It takes about 4.85 eV to lift an electron across the band gap of Ga₂O₃ (β). Eg(La₂CoIrO₆) = 0.26 eV.